Consider bismuth tetratitanate, which has a forbidden gap of 3.24 eV. Take the forbidden gap of copper metaborate to be approximately 4.0 eV.